What is the band gap of beryllium aluminum silicate (Be3Al2Si6O18)? It is around 8.9 eV. The band gap of Cu6Si6O24H12 is approximately 3.8 eV. Lanthanum vanadate (LaVO4) has a band gap of 3.5 eV. How wide is the band gap in V2PbO6? It's 2.6 eV.